Pd2ZrIn has an energy gap of 0 eV. It is a metal.

LiPd2Ge is a metal, with no energy gap.